The bandgap is 3.32 eV for Cs2ZnGe3S8 and 2.16 eV for Sr2ZnCu2(SeO)2.